MoC0.5 is a metal, with no energy gap. La2Mo3O12 has a 3.6 eV energy gap. Mo5SiB2 is a metallic conductor, and has no energy gap. K0.3MoO3 is a narrow-gap material with an energy gap of around 0.15 eV. Ca0.95Mn0.05MoO4 has an energy gap of 3.76 eV. It takes 3.59 eV to lift an electron across the energy gap of CdMoTeO6. LuMo6S8 has no energy gap: it is a metal. The energy gap of Mo6S6Br2 is 0 eV, as it is metallic. GaMo3 is metallic, so its energy gap is 0 eV. MoC0.5B0.5 is a metal (Eg = 0 eV).